Experimental results

Experiments find that C4H3O2 (C2/c, 20 K) has a unit cell of 9.3 Å³ per atom.